formula & method & linear thermal expansion coefficient [10⁻⁶/K] \\
\hline
Mo (Im-3m, 293 K) & experiment & 5.1 \\
TiFe2O5 (Cmcm, along a, 293 to 1293 K) & experiment & 0.6 \\